Experimental results

Y3Al5O12 (Ia-3d, from the absorption and Stokes shift) | experimental | Ce3+ emission energy 2.38 eV